formula & method & value [eV per unit strain] \\
\hline
CdSe (P63mc): Valence-band deformation potential D3 (= -C3) of wurtzite CdSe: change of the crystal-field splitting (px,py-like states above pz-like) per unit strain along c (ezz, which accompanies basal biaxial strain) at fixed a, tension positive & experiment & 4 \\